| Crystal | E_g (eV) |
|---|---|
| copper tantalum sulfide | 2.75 |
| TaAl | 0 |
| calcium tantalum oxynitride (CaTaO2N) | 2.4 |
| tantalum nickel sulfide (Ta2NiS5) | 0.27 |
| sodium metatantalate (NaTaO3) | 4.0 |
| terbium orthotantalate | 4.0 |